cobalt orthogermanate (Co₂GeO₄)
Band gap: 3.16 eV

gallium orthotantalate (GaTaO₄)
Band gap: 4.61 eV

titanium(III) oxychloride (TiOCl)
Band gap: 1.8 eV

Ba3Sc0.5In1.5O5Cu2S2
Band gap: 2.09 eV

barium orthoplumbate
Band gap: 1.7 eV

BiMn₂O₅
Band gap: 1.2 eV

NaAl(MoO₄)₂
Band gap: 4.5 eV

lanthanum hafnium oxynitride (LaHfO₂N)
Band gap: 3.35 eV

lanthanum titanium trioxide
Band gap: 0.2 eV

Cu₂PbO₂
Band gap: 1.7 eV